Experimental results

As measured, Cs2GeO3 (P21/c) is found to have a unit cell of 22.51 Å³ per atom.
As measured, TlCuPSe3 (P21/c, 175 K) is found to have a unit cell of 24.70 Å³ per atom.
As measured, HfHg3(SeCl3)2 (P21/c) is found to have a unit cell of a = 6.627 Å, c = 13.095 Å.
As measured, HfTa4C4.7 (Fm-3m) is found to have a unit cell of a = 4.484 Å.
As measured, CuIn0.9Mn0.1Se2 (I-42d) is found to have a unit cell of a = 5.789 Å, c = 11.634 Å.
Gd11Pd4In9 (Cmmm, powder) was studied experimentally, and its unit cell equals a = 14.606 Å, b = 21.985 Å, c = 3.7 Å.
As measured, VPt3 (I4/mmm) is found to have a unit cell of a = 3.846 Å, c = 7.796 Å.
MnH4C2O6 (C2/c, 293 K) was studied experimentally, and its unit cell equals 10.07 Å³ per atom.